By experiment, one obtains for FeCr2S4 (Fd-3m, cubic spinel) an electronic permittivity of 11.5.

Measurements on GaAs (F-43m) yield an electronic permittivity of 10.7.

By experiment, one obtains for Al0.23In0.02Ga0.75N (P63mc, in the basal plane) an electronic permittivity of 4.93.

By experiment, one obtains for Ga2O3 (C2/m, along a, by spectroscopic ellipsometry, on a single crystal) an electronic permittivity of 3.48.

Measurements on LiCl (Fm-3m) yield an electronic permittivity of 2.68.

Measurements on CeNbO4 (C2/c, polycrystal) yield an electronic permittivity of 4.38.

Measurements on Bi2Te3 (R-3m, along c) yield an electronic permittivity of 50.

By experiment, one obtains for InN (P63mc, film, wurtzite) an electronic permittivity of 6.7.

By experiment, one obtains for SrCl2 (Fm-3m) an electronic permittivity of 2.86.

By experiment, one obtains for SiC (P63mc, in the basal plane, from refractive index data) an electronic permittivity of 6.52.

Measurements on KTaO3 (Pm-3m) yield an electronic permittivity of 4.3.

Measurements on SrF2 (Fm-3m, on a single crystal) yield an electronic permittivity of 2.07.

Measurements on BaBiO3 (C2/m) yield an electronic permittivity of 7.

Measurements on BaAl2B2O7 (R32, in the basal plane) yield an electronic permittivity of 2.46.

Measurements on TlGaS2 (C2/c, in the basal plane, 300 K) yield an electronic permittivity of 6.35.

Measurements on MnO (Fm-3m) yield an electronic permittivity of 4.95.